For CdP2, the forbidden gap is about 2.02 eV.

What is the forbidden gap of LaFe4P12? It has none, as it is a metal.

It takes 0.3 eV to lift an electron across the forbidden gap of CeOs4P12.

The conduction band of Ca5(PO4)2(SiO4) lies around 5.16 eV above its valence band.

The forbidden gap of TaP is 0 eV, as it is metallic.

The valence and conduction bands of V2PO5 are separated by 0.48 eV.

Another example is Cu2PHO5, with a forbidden gap of 3.2 eV.

Ca2P2O7 is characterized by a forbidden gap of 8.3 eV.

Cd2P2Se6 has a 2.28 eV forbidden gap.

NaTePO5's forbidden gap is 3.83 eV.